Measured properties

By experiment, one obtains for S (C2/c, 163 K) a unit cell of 24.55 Å³ per atom.
Measurements on C12H4N4S3 (Pna21, 173 K) yield a unit cell of a = 7.227 Å, b = 18.902 Å, c = 8.36 Å, 12.41 Å³ per atom.